Reported measurements

[measured] GdN (Fm-3m, film, 80 nm): Low-temperature plateau of the field-cooled magnetisation of an 80 nm AlN-capped GdN film in a 200 Oe in-plane field, too weak to saturate it fully; higher than the 4.5 muB per Gd of a 13 nm film: value = 5.5 muB per Gd